Measurements on Bi1.12Sb0.88Te1.36Se1.64 (R-3m, rhombohedral tetradymite-type, 273 K) yield a unit cell of a = 4.187 Å, c = 29.648 Å.

By experiment, one obtains for NbFeSi (Pnma, powder) a unit cell of b = 3.682 Å.

Measurements on Ga3PO7 (R3m, 293 K) yield a unit cell of a = 7.885 Å, c = 6.727 Å, 10.98 Å³ per atom.

Measurements on Sc0.98Er0.02AlO3 (Pnma, 295 K) yield a unit cell of a = 5.234 Å.

By experiment, one obtains for Cs2CoSiO4 (Cmc21) a unit cell of a = 5.825 Å, b = 12.433 Å, c = 8.157 Å, 18.46 Å³ per atom.

By experiment, one obtains for C2H2ON4 (P21/c, 153 K) a unit cell of 10.03 Å³ per atom.

Measurements on Zr (P63/mmc) yield a unit cell of a = 3.235 Å.

Measurements on Cs2AgNbSe4 (Fddd) yield a unit cell of c = 25.25 Å.

By experiment, one obtains for LaBMoO6 (P21/c, 173 K) a unit cell of 12.84 Å³ per atom.

By experiment, one obtains for Li8PtO6 (R-3) a unit cell of a = 5.415 Å, c = 15.014 Å.

Measurements on FeS (P-62c, 294 K) yield a unit cell of a = 5.963 Å, c = 11.754 Å, 15.08 Å³ per atom.

By experiment, one obtains for LiMn2O4 (Fd-3m) a unit cell of a = 8.248 Å, 10.02 Å³ per atom.

By experiment, one obtains for CsGdZnSe3 (Cmcm, 153 K) a unit cell of b = 15.765 Å.

Measurements on C4H4O7N4 (P21/c, 100 K) yield a unit cell of 10.23 Å³ per atom.

Measurements on SrTi0.8Mn0.2O3 (Pm-3m) yield a unit cell of a = 3.887 Å.

Measurements on Cs2NaFeF6 (R-3m) yield a unit cell of a = 6.267 Å, c = 30.48 Å, 17.28 Å³ per atom.

Measurements on RhSn (P213, cubic chiral B20 (FeSi type)) yield a unit cell of a = 5.134 Å.

Measurements on NdOF (Pnma) yield a unit cell of a = 6.324 Å, b = 3.819 Å, c = 6.992 Å.

By experiment, one obtains for EuNi2Ge2 (I4/mmm, ThCr2Si2-type tetragonal, 300 K) a unit cell of a = 4.144 Å, c = 10.15 Å.

Measurements on ZnH10C6N4Cl4 (P21/c, 293 K) yield a unit cell of 12.94 Å³ per atom.

Measurements on Os4C13S2O12 (P-1) yield a unit cell of 17.32 Å³ per atom.

Measurements on TmH2 (Fm-3m) yield a unit cell of a = 5.09 Å.

Measurements on SnTe2Pb (Fm-3m) yield a unit cell of a = 6.393 Å.

Measurements on C6H9B2FO5 (Cccm, 100 K) yield a unit cell of a = 12.049 Å, b = 7.277 Å, c = 10.055 Å.